The bandgap is 3.1 eV in Cs₂NaScI₆, against 0.9 eV in NaV₂O₅.

It takes 2.3 eV to lift an electron across the bandgap of NaInS₂.

NaLa(WO₄)₂ is characterized by a bandgap of 4.07 eV.

The bandgap in Na₃PS₄ amounts to around 4.05 eV.

$E_g$(Na₈Eu₂(Ge₂S₆)₂) = 2.15 eV.